Experimental results

LuFe2 (Fd-3m, by neutron diffraction, for Fe) | experimental | ordered moment 1.7 μB
FeHO2 (Pnma, powder, for Fe) | experimental | ordered moment 4.45 μB
BaEr2NiO5 (Immm, powder, for Ni, 4 K) | experimental | ordered moment 1.54 μB
PrCo2Si2 (I4/mmm, powder, for Pr, 4.2 K) | experimental | ordered moment 3.19 μB
CeFeAsO (P4/nmm, by neutron diffraction, on a powder, for Fe) | experimental | ordered moment 0.8 μB
Sm2Sn2O7 (Fd-3m, at 0.075 K, by neutron diffraction, on a powder, for Sm) | experimental | ordered moment 0.25 μB
RbFeSe2 (C2/c, powder, for Fe) | experimental | ordered moment 2.66 μB
ErTiSi (P4/nmm, powder, for Er, 2 K) | experimental | ordered moment 8.4 μB
RbNiCl3 (P63/mmc, for Ni) | experimental | ordered moment 1.2 μB
Nb2Cu3O8 (P-1, the larger of two copper sites' moments, at 1.6 K, by neutron diffraction, on a powder, for Cu) | experimental | ordered moment 0.89 μB
HfFe6Ge6 (P6/mmm, at a low temperature, by neutron diffraction, on a powder, for Fe) | experimental | ordered moment 1.9 μB
HoNi2B2C (I4/mmm, at 1.7 K, by neutron diffraction, on a polycrystal, for Ho) | experimental | ordered moment 8.62 μB
RbMnSb (P4/nmm, at 9.9 K, by neutron diffraction, for Mn) | experimental | ordered moment 4.22 μB
Er2Be2SiO7 (P-421m, powder, tetragonal, for Er, 0.28 K) | experimental | ordered moment 2.47 μB
DyCoO3 (Pnma, give or take 0.2, at 0.25 K, by neutron diffraction, on a powder, for Dy) | experimental | ordered moment 9.1 μB
FeHO2 (Pnma, powder, for Fe) | experimental | ordered moment 3.8 μB
CeRhIn4.7Sn0.3 (P4/mmm, tetragonal HoCoGa5-type, for Ce) | experimental | ordered moment 0.25 μB
V2PO5 (C2/c, for V, 4 K) | experimental | ordered moment 1.4 μB
La2ZnIrO6 (P21/c, powder, monoclinic double perovskite, for Ir, 1.8 K) | experimental | ordered moment 0.87 μB
Mn6RhPt (Pm-3m, for Mn, 77 K) | experimental | ordered moment 3.5 μB
YbMnO3 (P63cm, powder, hexagonal, for Yb, 1.35 K) | experimental | ordered moment 1.15 μB
CuFeS2 (I-42d, powder, chalcopyrite, tetragonal, for Fe, 4.2 K) | experimental | ordered moment 3.57 μB
LaCo1.98As2 (I4/mmm, for Co, 10 K) | experimental | ordered moment 0.44 μB
Fe2O3 (R-3c, for Fe) | experimental | ordered moment 4.22 μB
CeMg3 (Fm-3m, powder, cubic BiF3-type, for Ce) | experimental | ordered moment 0.59 μB
ErMn6Sn6 (P6/mmm, hexagonal, ferrimagnetic, for Mn, 5 K) | experimental | ordered moment 2.321 μB
Mn(IO3)2 (P21, powder, for Mn, 1.6 K) | experimental | ordered moment 4.47 μB
NdMn5FeGe6 (P6/mmm, for Mn, 30 K) | experimental | ordered moment 2.4 μB
Pr3CoGe2 (Pnma, powder, for Pr, 2 K) | experimental | ordered moment 3.03 μB
UNi2Si2 (I4/mmm, ThCr2Si2-type tetragonal, for U) | experimental | ordered moment 2.7 μB
Co3Sn2S2 (R-3m, rhombohedral shandite, for Co) | experimental | ordered moment 0.3 μB
EuCo2As2 (I4/mmm, ThCr2Si2 type, for Eu, 5 K) | experimental | ordered moment 7.26 μB